Measured properties

Li2AgSn (Fm-3m) | measured | unit cell a = 6.565 Å, 17.68 Å³ per atom